Measurements on DyPdBi (F-43m, at high temperatures, from a Curie–Weiss fit, on a single crystal) yield an effective paramagnetic moment of 11 μB. Measurements on TmNi2B2C (I4/mmm, from a Curie–Weiss fit) yield an effective paramagnetic moment of 7.5 μB.